The band gap of RuSe2 is 0.9 eV. RuS1.96 has a band gap of 1.38 eV. NbRu3 is a metal (Eg = 0 eV). MoRuP has a band gap of 0 eV. It is a metal. What is the band gap of ScRuSi? It has none, as it is a metal. RuSbTe (Eg = 0.5 eV) is a semiconductor.